Consider Cu2.09Zn1.06Ge0.95Se4, which has a band gap of 1.31 eV.

CsAgSe4 has a band gap of around 1.63 eV.

MgSrSnSe4 possesses a band gap of 1.8 eV.

The band gap in PrLuSe3 amounts to approximately 1.56 eV.

For LiIn2CuSe4, the band gap is about 1.5 eV.

The band gap in Cu2BaSiSe4 amounts to about 2.62 eV.

SnS1.4Se0.6 exhibits a band gap of around 1.65 eV.

Cu1.1Al0.9Se1.9 is a semiconductor with a band gap of 2.61 eV.

Another example is Rb4GeP4Se12, with a band gap of around 2.0 eV.

The band gap in zirconium diselenide amounts to around 1.2 eV.